The conduction band of Tl2GeS3 lies around 2.3 eV above its valence band.

The band gap of Cu1.85Zn0.66Cd0.44SnS4.1 is approximately 1.41 eV.